Si₂Al₄O₄N₄ is known to have a bandgap of about 5.0 eV. The bandgap in magnesium thioaluminate amounts to about 4.14 eV. Aluminium sulfide (Al₂S₃) exhibits a bandgap of about 4.1 eV. YbCuAl has a bandgap of 0 eV. It is a metal.